B₂LuOs has no band gap: it is a metal. LuPd₃ is a metal (Eg = 0 eV).